[experimental] CaCN2 (R-3m, powder): highest zone-centre phonon = 2031 cm⁻¹
[experimental] PdO (P42/mmc): highest zone-centre phonon = 651 cm⁻¹